LiIn(IO3)4 is known to have a band gap of 4.27 eV.

It takes 3.8 eV to lift an electron across the band gap of YInO3.

Ba2YInSe5 is characterized by a band gap of 2.31 eV.

Ga1.8In0.2O3 is a wide-gap material whose band gap is around 4.36 eV.

Ga0.2In1.8Se3 is a semiconductor. Its band gap is 1.98 eV.

With a band gap of 0.7 eV, InAs0.66P0.34 is a semiconductor.